Cu2BaSnS4 possesses a band gap of 1.95 eV. The accepted value for the band gap of Cu2NiSnSe4 is 1.1 eV. LiIn2CuSe4 is a semiconductor with a band gap of around 1.5 eV. For Cs4MnSb2Cl12, $E_g$ = 2.98 eV. Cs2Sn2S6 is a semiconductor. Its band gap is 2.44 eV. CsCuPSe3 exhibits a band gap of 2.44 eV. For CsHgBr3, $E_g$ = 3.0 eV. The band gap of Cs2TiBr6 is around 1.8 eV. Going from CsZnAgS2 to Cs2SnCl2.35Br3.65, the band gap rises from 2.12 eV to 3.4 eV.